Measured properties

compound, source, unit cell
"Ce9Sb16Cl3 (P63/m, 293 K)", experimental, "a = 20.86 Å, c = 4.27 Å, 28.8 Å³ per atom"